Table 6. Energy gap of some solids
Material	E_g (eV)
CaF2	12.0
CaBi4Ti4O15	3.36
CaPt3P	0
CaZn2N2	1.9
CaBi3	0
CaTiO3	3.5